- SnTe (Fm-3m, powder): Size of the rhombohedral shear angle (departure of the cell angle from its cubic value) when rocksalt SnTe changes to the low-temperature R3m phase; approximate magnitude: value (lab-measured) 0.115 degree
- Ba2BiSbO6 (Fm-3m, powder, 295 K): Rhombohedral angle of the primitive cell of Ba2BiSbO6 in its R-3 phase at room temperature (cell edge 6.0351 A); the angle is exactly 60 degrees in cubic Fm-3m, so the excess over 60 is the rhombohedral distortion: value (lab-measured) 60.202 degree
- LaGaO3 (R-3c): GaO6 octahedral tilt angle about each pseudocubic axis (Glazer a-a-a- angle, not the rotation about the threefold axis) of R-3c LaGaO3 at a hydrostatic pressure of 2.356 GPa; absolute value, just above the transition from Pbnm: value (lab-measured) 6.56 degree